Y2InSbO7
Bandgap: 2.62 eV

V3Sb
Bandgap: 0 eV

Sb5O7I
Bandgap: 3.3 eV

GST225
Bandgap: 0.5 eV

lanthanum diantimonide (LaSb2)
Bandgap: 0 eV

Ca2Sb2O2S3
Bandgap: 2.36 eV

MnSb2Se4
Bandgap: 0.31 eV

chromium antimonide
Bandgap: 0 eV

Ca(ZnSb)2
Bandgap: 0.26 eV

antimony sulfoiodide
Bandgap: 1.84 eV